Bi₂MoO₆ exhibits a band gap of 2.7 eV. GdBi₂ClO₄ is a semiconductor whose band gap is approximately 2.34 eV. Another example is Cs1.96K0.04AgBiBr6, with a band gap of 1.75 eV. K0.5Bi0.5TiO3 is characterized by a band gap of about 3.01 eV. Consider BiCuOS0.5Se0.5, which has a band gap of around 0.89 eV. CoBi is metallic, so its band gap is 0 eV.